{"formula": "LiLuF4 (I41/a)", "source": "experimental", "unit cell": "a = 5.13 Å, c = 10.55 Å"}
{"formula": "Eu2Ga3Ir (P63/mmc, powder, 293 K)", "source": "experimental", "unit cell": "a = 5.68 Å, c = 8.69 Å"}
{"formula": "Ti1.02Cr1.98 (Fd-3m)", "source": "experimental", "unit cell": "a = 6.94 Å"}
{"formula": "Cs2PdCl4 (Cmcm)", "source": "experimental", "unit cell": "a = 10.53 Å, b = 10.31 Å, c = 9.46 Å, 36.7 Å³ per atom"}